How wide is the band gap in GeSe2? It's about 2.5 eV. The valence and conduction bands of In0.8Ga1.2HgSe4 are separated by around 1.89 eV. The conduction band of NaYbSe2 lies 1.9 eV above its valence band. The band gap in BaSe amounts to approximately 3.7 eV. For Cs5P5Se12, the band gap is approximately 2.17 eV. BaHgSe2 is a semiconductor. Its band gap is 1.56 eV.